AlAu4 is a metallic conductor, and has no forbidden gap.

The valence and conduction bands of Ca5Al2Sb6 are separated by 0.5 eV.

Sr3AlSb3 is known to have a forbidden gap of 0.7 eV.

GAB is an insulator with a forbidden gap of 7.08 eV.

Ti2AlN has a forbidden gap of 0 eV. It is a metal.

Au2Al is a metallic conductor, and has no forbidden gap.